Table 2. Bandgap of some solids
Material	$E_g$ (eV)
V₂O₅	2.24
GaV	0
Bi0.5Y0.5VO4	2.7
LaVO₄	3.5